For germanium phosphide, the energy gap is around 0.9 eV.

Ca₂GeGa₂S₆O has an energy gap of about 3.15 eV.

Si0.046Ge0.945Sn0.009 possesses an energy gap of 0.7 eV.

What is the energy gap of CsBa₂GeS₄Cl? It is approximately 3.33 eV.

The energy gap in BaHgGeSe₄ amounts to around 2.49 eV.

The energy gap of EuCdGeSe₄ is 2.25 eV.